E_g(CaMnO3) = 1.55 eV.

MnS2 is a semiconductor whose band gap is about 2.0 eV.

Another example is Sr2MnGe2OS6, with a band gap of 3.2 eV.

MnO has a wider band gap (3.6 eV) than BiMnVO5 (1.8 eV).

Cd0.89Mn0.11Te is a semiconductor with a band gap of 1.75 eV.